| Compound | Band gap (eV) |
|---|---|
| CeTmS3 | 1.3 |
| Lu0.5Tm0.5VO4 | 3.66 |
| dithulium trisulfide | 2.43 |
| thulium oxide | 5.4 |
| Tm(FeGe)2 | 0 |
| Tm2Fe3Si5 | 0 |